Laboratory data

By experiment, one obtains for Cu2Ga0.05Ge0.95Se3 (Imm2, 295 K) a shear modulus of 23.2 GPa.

By experiment, one obtains for Mn2AlB2 (Cmmm, with 9 to 12 vol% of impurity phases, at 300 K, by resonant ultrasound spectroscopy, on a polycrystal) a shear modulus of 102 GPa.